Band gap
- HfMo₂: 0 eV
- Mo₂Re: 0 eV
- Mo0.5Tc0.5: 0 eV
- Pb0.4Ca0.3Sr0.3MoO4: 3.4 eV
- Tc₃Mo: 0 eV
- Bi₂MoO₆: 2.7 eV